| Material | $E_g$ (eV) |
|---|---|
| KBiP₂S₆ | 2.3 |
| Rb₂InP₂S₇ | 3.23 |
| Rb₄GeP₄S₁₂ | 3.0 |
| AsP | 0.23 |
| nickel hexathiohypodiphosphate | 1.6 |
| TlErP₂Se₆ | 2.13 |